Some typical values of the band gap are 0.5 eV for PtAs₂, 0 eV for Pu, 0 eV for Pu₂C₃, 0 eV for PuPd₃, 1.33 eV for Rb₂PtI₆, 3.23 eV for Rb₂InP₂S₇, 4.91 eV for RbH, 1.11 eV for Rb₂Au₂I₆, 0.9 eV for Rb₄CuSb₂Cl₁₂ and 1.95 eV for RbPAuSe₃.